CsLa2Ti2NbO10
Band gap: 3.85 eV

K0.8Ti1.73Li0.27O4
Band gap: 3.79 eV

RbTiPO5
Band gap: 3.35 eV

TiH2
Band gap: 0 eV

TiRh
Band gap: 0 eV

BaTiSe3
Band gap: 0.2 eV

Ti0.2Ta0.8S2
Band gap: 0 eV

Ti0.99Sn0.01O2
Band gap: 3.32 eV

Sr3Ti2O7
Band gap: 3.2 eV

Cs2TiI2Br4
Band gap: 1.38 eV